The gap is 1.66 eV for Tl0.9In0.9Sn0.1Se2 and 0 eV for InRh₂U₂.